Measured properties

compound	unit cell (measured)
KTaF6 (P-4c2)	a = 5.2 Å, c = 10.05 Å
La3Cu4P4O2 (I4/mmm)	a = 4.033 Å, c = 26.765 Å